composition, source, value [Se atoms per formula unit]
"AgBiSe2 (R-3m): Limiting selenium content y in AgBiSe(y)S(2-y) for the intermediate rhombohedral phase: Se-richer samples go hexagonal to rhombohedral to cubic on heating, while S-richer samples go straight from hexagonal to cubic", experimental, 0.8